The conduction band of Y₃Si₅N₉O lies approximately 4.0 eV above its valence band.

YBa₂Cu₃O₆ exhibits a bandgap of 1.7 eV.

Take the bandgap of Cu₃YSe₃ to be about 0.88 eV.

YH₃ has a 2.45 eV bandgap.

Ir₃Y is a metallic conductor, and has no bandgap.

Y₂O₃ (E_g = 5.6 eV) is an insulator.

How wide is the bandgap in Xe? It's approximately 9.3 eV.

The bandgap in CsMg0.25W1.75O6 amounts to about 3.5 eV.

BaSrZnWO₆'s bandgap is 3.5 eV.

It takes approximately 3.5 eV to lift an electron across the bandgap of CsNbWO₆.